Cs2TiI2Br4 possesses a bandgap of approximately 1.38 eV.

Cs2Sn0.5Ti0.5Br6 is known to have a bandgap of 1.82 eV.

The conduction band of Ce3Br(SiS4)2 lies 2.82 eV above its valence band.

The accepted value for the bandgap of CsCuBr3 is approximately 1.8 eV.